Table 1. Energy gap of some solids
Material	E_g (eV)
Sr0.95Ti0.95Cu0.05O3	3.27
cesium titanium iodide (Cs₂TiI₆)	1.02